With a gap of 2.0 eV, K₂Ag₂GeSe₄ is a semiconductor.

Li₂ZnGeS₄ possesses a gap of around 4.07 eV.

Li₂MgGeO₄ has a 5.47 eV gap.

The gap of TaGeSi is 0 eV, as it is metallic.

UGe₃ is a metal (Eg = 0 eV).

Ag₈GeS₆'s gap is approximately 1.39 eV.

CuY₃GeS₇ exhibits a gap of 2.12 eV.

ZrGeTe is a metal, with no gap.

GeS0.63Se0.37 is a semiconductor. Its gap is 1.42 eV.

What is the gap of Ti₂GeC? It has none, as it is a metal.